- Ba7Sc6Al2O19 (P63/mmc): unit cell (experimental) a = 5.806 Å, c = 35.248 Å, 15.13 Å³ per atom